Values from experiment

As measured, CeGe4Mn2O12 (P4/nbm, of the Mn moments, for Mn) is found to have a Néel temperature of 7.6 K.

LaFeAsO (P4/nmm, in the orthorhombic low-temperature phase, by neutron diffraction, on a single crystal) was studied experimentally, and its Néel temperature equals 140 K.

As measured, Dy2Be2GeO7 (P-421m, roughly, by magnetometry and heat capacity, on a powder) is found to have a Néel temperature of 1 K.

As measured, Ce2O3 (P-3m1, by heat capacity, on a polycrystal) is found to have a Néel temperature of 6.2 K.

GeHoRh (Pnma, from the magnetic susceptibility, on a polycrystal) was studied experimentally, and its Néel temperature equals 5.5 K.

As measured, BaCu2Si2O7 (Pnma, by susceptibility and neutron diffraction, on a single crystal) is found to have a Néel temperature of 9.2 K.

CuV2O6 (P-1, of the Cu moments, by nuclear magnetic resonance, on a powder, for Cu) was studied experimentally, and its Néel temperature equals 22.6 K.

PrRh2Si2 (I4/mmm, by specific heat, on a single crystal) was studied experimentally, and its Néel temperature equals 68 K.

As measured, UGeTe (I4/mmm, by magnetic measurements) is found to have a Néel temperature of 73 K.

CoF4K2 (I4/mmm, by magnetic measurements) was studied experimentally, and its Néel temperature equals 107 K.

Mn2P (P-62m, by resistivity and magnetic susceptibility, on a single crystal) was studied experimentally, and its Néel temperature equals 103 K.

TbAlNi (P-62m, of the Tb moments, by neutron diffraction, for Tb) was studied experimentally, and its Néel temperature equals 47 K.

As measured, CoSiTb (P4/nmm, of the Tb moments, by susceptibility and neutron diffraction, on a powder, for Tb) is found to have a Néel temperature of 140 K.

As measured, Ho (P63/mmc, by AC susceptibility, on a coarse-grained polycrystal) is found to have a Néel temperature of 132 K.

Tm5Ni2In4 (Pbam, of the Tm moments, for Tm) was studied experimentally, and its Néel temperature equals 4.2 K.

DyFe4Ge2 (P42/mnm, by magnetisation and heat capacity, on a polycrystal) was studied experimentally, and its Néel temperature equals 62 K.